The gap is 3.8 eV for RbWTaO6 and 3.5 eV for CsZn0.25W1.75O6.